The band gap is 0 eV for MnHg, 0.26 eV for MnO2 (β), 0 eV for MnAl6, 9.0 eV for MnF2, 3.47 eV for MnGa2S4 and 1.59 eV for Cu2MnSnS4.